Band gap
- Bi2InTaO7: 2.81 eV
- La4Se3O4: 1.89 eV
- bismuth cobaltite: 1.7 eV
- LaZnAsO: 1.5 eV
- AlSnBO4: 3.73 eV
- bismuth oxide iodide (BiOI): 1.79 eV
- Hg(CNO)2: 4.4 eV
- LiNb0.75Ta0.25O3: 4.1 eV
- Sr3Ti2O5F4: 3.51 eV
- bismuth tetratitanate (Bi2Ti4O11): 3.24 eV